TlSbP2Se6
Band gap: 1.68 eV

Tl
Band gap: 0 eV